Table 5. Band gap of some solids
Material	Eg (eV)
BaY2NiO5	2.3
Mn2O3	0.45
MgTiO3	3.7
Sr2CaMoO6	2.7
TiO2 (rutile)	3.0
EuO	1.12
MgO	7.8
La2CrO6	2.39
Bi2O2(OH)(NO3)	3.24
Bi2Ti4O11	3.24